Band-gap energy
- RbCuZrS3: 1.44 eV
- Zr0.25Nb0.75: 0 eV
- Zr2.86N3.52O0.48: 1.75 eV
- NaZrCuSe3: 1.0 eV
- ZrSi: 0 eV
- Zr2SeC: 0 eV
- Zr5Sb3: 0 eV
- ZrV2: 0 eV
- KZrCuS3: 1.4 eV
- ZrSe3: 1.1 eV